NaYbS2 is a semiconductor with a band gap of approximately 2.7 eV.

The band gap in NaSb3F10 amounts to about 5.0 eV.